ZrSe3 (P21/m, nanostructure, 8 nm, monoclinic P2_1/m chain-like trichalcogenide): A exciton shift per percent uniaxial tensile strain along b by measurement -> value 70.2 meV/%
InSe (R3m, few layer, 5 layers, gamma, layered, 300 K): magnitude of optical gap redshift per 1% uniaxial tensile strain, 5-layer by measurement -> value 99 meV/%
InSe (R3m, nanostructure, 5 nm): Increase of the band-gap photoluminescence energy of a 5 nm thick gamma-InSe flake per 1% in-plane uniaxial compressive strain (positive value = gap widens under compression; up to 0.62% compression, in-plane direction not stated) by measurement -> value 140 meV/%
WS2 (P63/mmc, nanostructure, 2 layers): Shift of the indirect-gap (I) exciton emission of bilayer WS2 per 1% of in-plane uniaxial tensile strain, applied through the substrate; in-plane crystal direction not stated. Negative means the indirect gap narrows under tension (uncertainty 5 meV/%) by measurement -> value -70 meV/%
MoSe2 (P63/mmc, film, 1 layer): Decrease (redshift, given as a positive number) of the A-exciton emission energy (optical gap) of monolayer MoSe2 per 1% of in-plane biaxial tensile strain, from a linear fit over 0 to about 0.7% at room temperature. The strain is estimated from the thermal-expansion mismatch with the growth substrate by measurement -> value 103 meV/%
InSe (R3m, nanostructure, 20 nm): Decrease of the band-gap photoluminescence energy of a 20 nm thick gamma-InSe flake per 1% nominal in-plane uniaxial tensile strain (positive value = gap narrows under tension; strain up to 0.88%, in-plane direction not stated). The authors think incomplete strain transfer lowers the rate in flakes thicker than 10 nm by measurement -> value 88 meV/%
InSe (R3m, nanostructure, 4 layers): Decrease of the band-edge photoluminescence energy of 4-layer gamma-InSe per 1% in-plane uniaxial tensile strain (positive value = gap narrows under tension; fastest rate among several flakes, strain up to 1.15%). The in-plane direction of the strain is not stated by measurement -> value 100 meV/%
MoSe2 (R3m, film, 1 layer): Decrease (redshift, given as a positive number) of the A-exciton energy (optical gap) of monolayer MoSe2 per 1% of in-plane biaxial tensile strain, from 0 to about +0.7%, at room temperature by measurement -> value 103 meV/%
WS2 (P-6m2, film, 1 layer, 297 K): Redshift of the direct (K-K) A exciton of monolayer WS2 per 1% of the SUM of the two in-plane tensile strains (1% equibiaxial strain counts as 2%); positive means the energy falls under tension by measurement -> value 45 meV/%